Li2MnSnSe4 is a semiconductor with an energy gap of about 2.03 eV.

What is the energy gap of Sn4Ir? It has none, as it is a metal.

The energy gap in sodium stannate amounts to about 4.2 eV.

SiSn2S4 possesses an energy gap of 2.0 eV.

In4SnSe4 exhibits an energy gap of 1.6 eV.

What is the energy gap of CoSn3? It has none, as it is a metal.

Cs2SnBr4.25Cl1.75 has an energy gap of 3.33 eV.

Ga4SnSe7 possesses an energy gap of 2.55 eV.

For BaZnSnS4, E_g = 3.25 eV.

The valence and conduction bands of AlSnBO4 are separated by 3.73 eV.